Table 3. Forbidden gap of some solids
Material	Eg (eV)
Y₃GaS₆	2.88
Mn₂Ga₂S₅	1.58
Ga0.51In0.49P	1.9
thallium gallium selenide (TlGaSe₂)	1.93
In0.14Ga0.86Sb	0.55
Ga2Se0.3Te2.7	1.15